For gallium(III) antimonide (GaSb), the band gap is 0.7 eV.

The band gap in strontium gallate amounts to about 4.7 eV.

Li0.9Zn0.1Ge1.9Ga0.1N3 has a 3.72 eV band gap.

Ga0.6In0.4As is characterized by a band gap of around 0.9 eV.